Zr₃N₄ (I-43d) possesses a gap of about 1.6 eV. The gap of Cu₃N (1.75 eV) is narrower than that of NdHfO₂N (3.4 eV). LiMgN's gap is 3.3 eV. Mg0.375Mn0.625GeN2 has a gap of around 2.7 eV. CaMg₂AlN₃ is known to have a gap of 3.54 eV. C₅H₆IN₃O₂ is known to have a gap of about 2.53 eV. Rb₂HC₃N₃O₃ is a wide-gap material whose gap is 4.96 eV. Cr₂N is metallic, so its gap is 0 eV. For ErMo₆S₈, the gap is zero.